The band gap is 2.96 eV in Pb0.1Cd0.9I2, against 0.29 eV in Pb₇Bi₄Se₁₃.

La₃Rh₄Pb₁₃ is a metallic conductor, and has no band gap.

For Zr₃Pb, the band gap is zero.

Pb0.83Sn0.17Se exhibits a band gap of about 0.11 eV.

What is the band gap of Li₂PbGeS₄? It is 2.41 eV.